Some typical values of the band gap are 1.4 eV for Rh2O3 (I), 1.7 eV for YVO3, 7.15 eV for Lu2Si2O7, 2.05 eV for KAl0.33Te1.67O6, 0.65 eV for VO2 and 1.42 eV for SrCuO2.